Values from experiment

As measured, KB2SbO6 (Cc, 293 K) is found to have a unit cell of 12.15 Å³ per atom.
Tb4Rh7Sb6 (Im-3m) was studied experimentally, and its unit cell equals a = 8.72 Å.
As measured, NiS (P63mc, 77 K) is found to have a unit cell of a = 3.446 Å, c = 5.405 Å, 13.89 Å³ per atom.
As measured, CsNiC3S3N3 (P21/c, 293 K) is found to have a unit cell of 20.97 Å³ per atom.
As measured, ZrTiO4 (Pbcn, ceramic, orthorhombic alpha-PbO2 type) is found to have a unit cell of b = 5.417 Å.
As measured, Ag2NiCrF7 (Imma, powder) is found to have a unit cell of a = 7.305 Å, b = 10.285 Å, c = 7.673 Å.
CoCr1.95Zr0.05O4 (Fd-3m, doped, cubic spinel) was studied experimentally, and its unit cell equals a = 8.314 Å.
K10Th3P10S36 (C2/c, 163 K) was studied experimentally, and its unit cell equals 27.88 Å³ per atom.
As measured, La2FeCoO6 (Pnma, powder, orthorhombic perovskite, Fe/Co disordered, Pnma setting, 1.5 K) is found to have a unit cell of a = 5.438 Å, b = 7.705 Å, c = 5.489 Å.
As measured, B7H13C2N2O13 (P-1, 293 K) is found to have a unit cell of 8.89 Å³ per atom.
Nd3GaFeS7 (P63, 293 K) was studied experimentally, and its unit cell equals a = 9.904 Å, c = 6.072 Å, 21.49 Å³ per atom.
As2Se3 (P21/c) was studied experimentally, and its unit cell equals 25.62 Å³ per atom.
NaNiF3 (Cmcm, 293 K) was studied experimentally, and its unit cell equals a = 3.029 Å, b = 10.053 Å, c = 7.394 Å.
As measured, Sc2W3O12 (Pbcn, 300 K) is found to have a unit cell of a = 13.326 Å, b = 9.581 Å, c = 9.671 Å, 18.16 Å³ per atom.
As measured, Mo3Pd2N (P4132) is found to have a unit cell of a = 6.818 Å, 13.20 Å³ per atom.
As measured, MoWSe4 (P63/mmc) is found to have a unit cell of a = 3.288 Å.